Consider CsPbBr1.2Cl1.8, which has a gap of approximately 2.65 eV.

The conduction band of YCrB₄ lies 0.2 eV above its valence band.

The gap of HoCrO₃ is 3.29 eV.

PdCrO₂ is a metal, with no gap.

TmCrO₃ possesses a gap of about 3.29 eV.

$E_g$(AgCrSe₂) = 0.5 eV.

CrBr₃'s gap is around 1.48 eV.

Cs₂Cr₃As₃ has a gap of 0 eV. It is a metal.

Cr₃B₄ has no gap: it is a metal.

GdCrO₃ has a gap of 3.21 eV.